What is the bandgap of platinum monosilicide? It has none, as it is a metal. Copper zinc silicon sulfide (E_g = 3.04 eV) is a wide-gap material. For Al₂(FeSi)₃, E_g = 0.18 eV. Tl₂SiS₃'s bandgap is 2.6 eV.